Some typical values of the band gap are 0 eV for Rh2Y3, 0 eV for LiRh, 0 eV for Rh2Te, 0 eV for RhGe4, 0.8 eV for Rh2S3 and 2.2 eV for LuRhO3.